As measured, YMg (Pm-3m) is found to have a unit cell of a = 3.797 Å, 27.37 Å³ per atom.
SiMoP3O11 (R-3c) was studied experimentally, and its unit cell equals a = 8.419 Å, c = 39.962 Å, 12.78 Å³ per atom.
TmSnRh (P-62m) was studied experimentally, and its unit cell equals a = 7.537 Å, c = 3.69 Å, 20.17 Å³ per atom.
BNO2F4 (P21/c, 100 K) was studied experimentally, and its unit cell equals 12.36 Å³ per atom.
C4H2N2O4 (P21/c, 293 K) was studied experimentally, and its unit cell equals b = 8.622 Å.
C14H10Br4FeO2S7 (P-1, 298 K) was studied experimentally, and its unit cell equals 15.58 Å³ per atom.
Mo6Te8 (R-3, trigonal Chevrel phase, hexagonal setting) was studied experimentally, and its unit cell equals a = 10.179 Å, c = 11.674 Å.
As measured, Fe (Fm-3m) is found to have a unit cell of a = 3.623 Å, 11.89 Å³ per atom.
As measured, NaSmP4O12 (P21/c, 293 K) is found to have a unit cell of 12.88 Å³ per atom.
C7H14BrNO (P-1, 293 K) was studied experimentally, and its unit cell equals 9.83 Å³ per atom.
As measured, LiGaGeO4 (R-3) is found to have a unit cell of a = 13.936 Å, c = 9.296 Å, 12.41 Å³ per atom.
MoW3Se8 (P63/mmc) was studied experimentally, and its unit cell equals a = 3.277 Å.
As measured, MgV2Cu2O8 (P21/c) is found to have a unit cell of 11.92 Å³ per atom.
MgMnGe (P4/nmm) was studied experimentally, and its unit cell equals a = 3.97 Å, c = 6.552 Å, 17.21 Å³ per atom.
ZrB2 (P6/mmm, polycrystal) was studied experimentally, and its unit cell equals a = 3.17 Å, c = 3.532 Å.
C4H5O2 (P-1, 100 K) was studied experimentally, and its unit cell equals 8.81 Å³ per atom.
FeGeO3 (C2/c) was studied experimentally, and its unit cell equals 11.40 Å³ per atom.
As measured, TbMnO3 (Pnma) is found to have a unit cell of a = 5.831 Å, b = 7.403 Å, c = 5.297 Å, 11.43 Å³ per atom.
As measured, (NH4)3VO8 (I-42m, powder) is found to have a unit cell of a = 6.973 Å.
As measured, BiH12C5Se2Br3 (C2/c, 150 K) is found to have a unit cell of 15.11 Å³ per atom.
As measured, KPrGeSe4 (P21, 298 K) is found to have a unit cell of a = 6.828 Å, b = 7.011 Å, c = 8.987 Å.
AlH18CS2N3O14 (P31m) was studied experimentally, and its unit cell equals a = 11.75 Å, c = 8.94 Å, 9.14 Å³ per atom.
HgHOF (P212121) was studied experimentally, and its unit cell equals a = 4.963 Å, b = 5.92 Å, c = 6.857 Å, 12.59 Å³ per atom.
YbHg2 (P-3m1) was studied experimentally, and its unit cell equals a = 4.896 Å, c = 3.534 Å, 24.45 Å³ per atom.
RbO3 (P21/c, powder, 248 K) was studied experimentally, and its unit cell equals a = 6.429 Å, b = 6.008 Å, c = 8.741 Å.
As measured, Ti3GeC2 (P63/mmc, powder) is found to have a unit cell of c = 17.807 Å.
As measured, Hg3Te2Cl2 (I213) is found to have a unit cell of a = 9.33 Å, 29.01 Å³ per atom.
As measured, Li4NiTeO6 (C2/m) is found to have a unit cell of a = 5.157 Å, b = 8.895 Å, c = 5.139 Å.
AlNi0.8Cu0.2 (Pm-3m) was studied experimentally, and its unit cell equals a = 2.893 Å.
As measured, C10H4I2O3 (P-1, 100 K) is found to have a unit cell of 13.62 Å³ per atom.
As measured, C3H2N2 (P-1, 293 K) is found to have a unit cell of 12.61 Å³ per atom.
LiNbO3 (R3c) was studied experimentally, and its unit cell equals a = 5.151 Å, c = 13.867 Å.